Some typical values of the bandgap are 1.43 eV for Ba4SiSb2Se11, 5.88 eV for SrSi2O2N2, 0 eV for V3Si and 4.0 eV for Y3Si5N9O.